## Mo (Im-3m): Pressure dependence of the thermal expansion of bcc Mo, reported as (dK_T/dT)_P, which equals K_T^2 times the pressure slope of the volume expansion coefficient (K_T = 266 GPa); negative means that the expansion coefficient falls under pressure. Fitted to measured cell volumes up to 10 GPa and 1475 K, uncertainty 0.9e-2 GPa/K
Lab-measured results
value: -3.4 1e-2 GPa/K